Bandgap
- BaZn2As2: 0.23 eV
- ZnCd4Te5: 1.64 eV